Forbidden gap
- Li2La2Ti3O10: 3.64 eV
- Bi12TiO20: 3.1 eV
- Zr0.2Ti0.8S3: 1.19 eV
- Ti2AlC: 0 eV
- potassium hexatitanate: 3.5 eV
- cesium titanium iodide (Cs2TiI6): 1.02 eV
- Sr2TiO3F2: 3.36 eV
- titanium trisulphide: 1.07 eV
- CaLa2Ti3O10: 3.4 eV
- SrTiN2: 1.63 eV